Pb0.6Ge0.4Se
Forbidden gap: 0.4 eV

UMn₂Ge₂
Forbidden gap: 0 eV

Cu0.675Ga0.62Ge0.365S2
Forbidden gap: 2.24 eV

K₄GeSe₄
Forbidden gap: 2.46 eV